AlFeCo2 (Fm-3m, film, 45 nm): Effective magnetization from ferromagnetic resonance (not a low-temperature saturation moment) of a 45 nm Co2FeAl film with 30% of the Fe replaced by Mn: 14800 Oe, lowered from 15300 Oe without Mn | experimental | value 14800 Oe